The conduction band of CaSnO₃ lies 4.4 eV above its valence band. The accepted value for the band gap of PbCrO₄ is 2.3 eV. It takes approximately 4.3 eV to lift an electron across the band gap of Te₂P₂O₉. Li₂CuMo₂O₈ is characterized by a band gap of about 1.54 eV. GdNbO₄ (E_g = 4.93 eV) is a wide-gap material. BiSnSbO₆ (E_g = 2.83 eV) is a semiconductor. Consider Sr₃Ti₂O₅F₄, which has a band gap of 3.51 eV. Si₂Al₄O₄N₄ possesses a band gap of 5.0 eV. With a band gap of 0.08 eV, Cd₂Os₂O₇ is a narrow-gap material. Na0.5Bi2.5Nb2O9's band gap is about 3.46 eV.